Take the band gap of platinum diarsenide (PtAs2) to be 0.5 eV.

Pt0.5Ni0.5 is a metal, with no band gap.

For PuPt2In7, the band gap is zero.

Pt2Y3 is metallic, so its band gap is 0 eV.

What is the band gap of UPt5? It has none, as it is a metal.

UPtGa5 is a metallic conductor, and has no band gap.